zinc telluride
Bandgap: 2.26 eV

zinc aluminum selenide
Bandgap: 3.5 eV

K₂Zn₃Se₄
Bandgap: 3.0 eV

Zn₄In₂S₇
Bandgap: 2.79 eV